The band-gap energy is 0.28 eV for AgPbBiTe₃, 0.31 eV for PbTe0.6Se0.35S0.05, 2.94 eV for Ca₂PbO₄ and 0.34 eV for Tl₄PbSe₃.